The gap in LiMgVO₄ amounts to around 3.43 eV.

How wide is the gap in Li₂SrSnS₄? It's approximately 3.1 eV.

Li₃CuO₃ has a gap of about 0.88 eV.

LiGe₂N₃ has a 4.16 eV gap.

LiH₃(SeO₃)₂ is characterized by a gap of 4.9 eV.

The accepted value for the gap of LiSrAlF₆ is about 10.4 eV.

LiCl exhibits a gap of 9.4 eV.

Li₂WO₄ is known to have a gap of 4.1 eV.

LiLuF₄ has a wider gap (11.0 eV) than LiLaSiS₄ (3.71 eV).